| Crystal | Band gap (eV) |
|---|---|
| Pb3Y | 0 |
| Cs2PdBr6 | 1.6 |
| LaPdBi | 0.05 |
| GdPdBi | 0.08 |
| CePd2Al3 | 0 |
| Pd3Sn2 | 0 |
| Cu3Pd | 0 |
| Nb2PdS5 | 0 |
| LaAl3Pd2 | 0 |
| InPd | 0 |